What is the band gap of dilithium peroxide (Li2O2)? It is around 3.0 eV.

What is the band gap of BiOIO3? It is 3.2 eV.

For MgTi2(PO5)2, E_g = 3.37 eV.

Consider gadolinium stannate (Gd2Sn2O7), which has a band gap of 4.9 eV.

Another example is Zn0.07Ga0.93N0.93O0.07, with a band gap of around 2.89 eV.

The valence and conduction bands of cobalt tantalate (CoTa2O6) are separated by 3.22 eV.

Take the band gap of ThSO to be around 2.22 eV.

Barium dititanate (E_g = 3.4 eV) is a wide-gap material.

What is the band gap of Pu2TeO2? It is 0.65 eV.

E_g(CoTeO4) = 2.42 eV.